BaSrInO3F is a wide-gap material whose forbidden gap is 4.08 eV.

CeCoIn5 has no forbidden gap: it is a metal.